| Crystal | Bandgap (eV) |
|---|---|
| trimanganese tellurate (Mn3TeO6) | 2.6 |
| MnSb2S4 | 1.0 |